PbVO₃Cl's bandgap is approximately 2.25 eV. Another example is Gd₂CCl₂, with a bandgap of around 0.39 eV. Re₆Se₈Cl₂ is known to have a bandgap of 1.58 eV. Ba₃FeS₄Cl exhibits a bandgap of 1.65 eV. Sr₂ZnO₂Cl₂'s bandgap is about 3.66 eV. Another example is Cs2SnCl5.11Br0.89, with a bandgap of about 4.42 eV. The bandgap of Y₂C₂Cl₂ is 0 eV, as it is metallic. Eg(Cs₂Tl₂Cl₆) = 2.5 eV. For Cs₂SnCl₆, Eg = 3.9 eV. Rb₇Sb₃Cl₁₆ is characterized by a bandgap of about 3.27 eV.